Laboratory data

composition	value (measured) [cm-1 per unit x]
InAs (F-43m, film): Slope of the InAs-like zone-centre TO phonon frequency with Sb fraction x in relaxed InAs1-xSbx, for x up to 0.23; negative means the mode softens as Sb replaces As	-27